Table 4. Band-gap energy of some solids
Material	$E_g$ (eV)
Ge5La	0
lithium ditungstate	4.03
Li2SrMn2N2	0
Li2EuGeS4	2.54
LBO (LiB3O5)	7.78
LiVCuO4	2.15
LiEuPSe4	2.0
Li2Nd2Ti3O10	3.65
caesium lithium molybdate (CsLiMoO4)	4.2
Li0.9Zn0.1Ge1.9Ga0.1N3	3.72